Reported measurements

Measurements on SrDyCuSe3 (Pnma, powder) yield a unit cell of b = 4.087 Å.
By experiment, one obtains for TaMn2 (P63/mmc) a unit cell of a = 4.806 Å, c = 7.952 Å, 13.26 Å³ per atom.
Measurements on Mn0.6Fe0.4NiGe (P63/mmc) yield a unit cell of a = 4.07 Å, c = 5.25 Å.
By experiment, one obtains for Cs3As7 (Pbca) a unit cell of a = 10.228 Å, b = 13.176 Å, c = 21.952 Å, 36.98 Å³ per atom.
Measurements on TiO2 (I41/amd, powder) yield a unit cell of a = 3.777 Å, c = 9.482 Å.
By experiment, one obtains for FeBiO3 (R3c, powder) a unit cell of a = 5.58 Å, c = 13.857 Å.
By experiment, one obtains for C10H7S (P21/c, 93 K) a unit cell of 10.11 Å³ per atom.
Measurements on BaEr2Se4 (Pnma, 100 K) yield a unit cell of a = 12.628 Å, b = 4.14 Å, c = 14.953 Å, 27.92 Å³ per atom.
By experiment, one obtains for Ba0.4Sr0.57Eu0.03Al2O4 (P63) a unit cell of c = 8.575 Å.
Measurements on Sr3Nd2B4O12 (Pna21) yield a unit cell of a = 7.386 Å, b = 8.791 Å, c = 16.176 Å, 12.50 Å³ per atom.
Measurements on GaFe2Co (Fm-3m) yield a unit cell of a = 5.767 Å, 11.99 Å³ per atom.
By experiment, one obtains for Ta0.34Nb0.66C (Fm-3m) a unit cell of a = 4.462 Å.